| Material | Eg (eV) |
|---|---|
| Li2MnSn3S8 | 1.28 |
| Mn3TeO6 | 2.6 |
| Ca5MnPb3 | 0 |
| Mn2V2O7 | 1.75 |
| Li2MnO3 | 2.17 |
| Mn4Si7 | 0.6 |
| Zn0.25Mn0.75Ga2Se4 | 2.52 |
| Mn(BiTe2)2 | 0.17 |
| Mn2O3 | 0.45 |
| MnO2 (β) | 0.26 |